For TaP, the band gap is zero.

Sr₂YTaO₆ is a wide-gap material with a band gap of 4.7 eV.

It takes 4.65 eV to lift an electron across the band gap of Li₃TaO₄.

PbTa₄O₁₁ is known to have a band gap of approximately 3.8 eV.

Eg(Hg₂Ta₂O₇) = 1.8 eV.

Sr₂TaInO₆ has a 3.84 eV band gap.